Table 6. Bandgap of some solids
Material	$E_g$ (eV)
Y₃Sc₂Al₃O₁₂	6.0
YC₂	0
Y₂Cl₃	1.14
YNi₅	0
YPt₂B₂C	0
Y₂Co₁₇	0